It takes approximately 3.5 eV to lift an electron across the energy gap of CsTaWO6.

Take the energy gap of CsSbS6 to be 2.25 eV.

The energy gap in CsSnIBr2 amounts to around 1.65 eV.

Cesium monoxide (Cs2O) has a 2.0 eV energy gap.

Cs2Hg3S4 is a semiconductor with an energy gap of approximately 2.81 eV.

Eg(Cs2Sn0.25Ti0.75Br6) = 1.81 eV.

With an energy gap of 3.6 eV, CsLaGeS4 is a wide-gap material.

The valence and conduction bands of cesium iodide are separated by 6.2 eV.

Chromium orthoniobate (CrNbO4) is a semiconductor with an energy gap of around 2.39 eV.

Chromium metal is a metallic conductor, and has no energy gap.